What is the gap of Rb₆Ta₄S₂₅? It is about 2.35 eV.

Tin(II) sulfide (SnS) and Ba₃In₂Cu₂S₂O₅ have gaps of 1.08 and 1.77 eV, respectively.

The valence and conduction bands of PrSF are separated by 2.6 eV.

SrZnGeS₄ is a wide-gap material. Its gap is 3.63 eV.

AgBi(PS₃)₂ is a semiconductor with a gap of 1.7 eV.

Li₆PS₅Cl (E_g = 3.88 eV) is a wide-gap material.

The accepted value for the gap of Rb₂InP₂S₇ is 3.23 eV.

Another example is Li₂TeS₃, with a gap of about 1.95 eV.

What is the gap of beryllium sulfide? It is 5.5 eV.